NiAg2O2
Band gap: 0 eV

LuNiAl
Band gap: 0 eV